The band gap of EuH2 (1.85 eV) is narrower than that of RbH (4.91 eV). Ca5As2(NH)2 is known to have a band gap of 2.01 eV. The valence and conduction bands of AlH3 are separated by 3.72 eV. C14H10 is a wide-gap material. Its band gap is 3.9 eV. LaH3 possesses a band gap of 1.87 eV.